Cu2GeS2.4Se0.6 is characterized by an energy gap of around 1.57 eV. $E_g$(B2S3) = 3.7 eV. CuFeS2 is characterized by an energy gap of around 0.53 eV. Co0.3333TiS2 is metallic, so its energy gap is 0 eV.